For cadmium aluminum sulfide, the band gap is 4.2 eV.

MgAl is metallic, so its band gap is 0 eV.

Al2(FeSi)3 is a narrow-gap material. Its band gap is approximately 0.18 eV.

The accepted value for the band gap of Al0.2Ga0.8Sb is 0.94 eV.

$E_g$(AgAlP2Se6) = 2.42 eV.

Cu3Al2 is metallic, so its band gap is 0 eV.